Ba3NiNb2O9 (P-3m1, powder, for Ni, 2 K) | measured | ordered moment 1.81 μB
CeMnSbO (P4/nmm, powder, for Mn, 2 K) | measured | ordered moment 3.92 μB